NaCuO2 (C2/m) | lab-measured | unit cell 11.44 Å³ per atom
K0.30Na0.70NbO3 (R3c, 100 K) | lab-measured | unit cell a = 5.592 Å, c = 13.843 Å
Li1.3Nb0.3Mn0.4O2 (Fm-3m, powder, cation-disordered rocksalt) | lab-measured | unit cell a = 4.187 Å
EuSrCoFeO6 (Pnma, powder, orthorhombic disordered double perovskite, 300 K) | lab-measured | unit cell a = 5.399 Å, b = 7.633 Å, c = 5.423 Å